The forbidden gap of Ba2WO5 is 3.9 eV.

WB2 is metallic, so its forbidden gap is 0 eV.

The accepted value for the forbidden gap of Ag2WO4 is 3.21 eV.

OsW has no forbidden gap: it is a metal.